The band gap of Cu2GeS0.6Se2.4 (1.07 eV) is narrower than that of copper antimony diselenide (CuSbSe2) (1.1 eV).

CuTeBr ($E_g$ = 1.4 eV) is a semiconductor.

CuAl has no band gap: it is a metal.

For Cu3Pt, the band gap is zero.

La5Ti2CuS5O7 is a semiconductor. Its band gap is around 1.9 eV.